CeRhSn is metallic, so its energy gap is 0 eV.

For RhP2, the energy gap is 1.0 eV.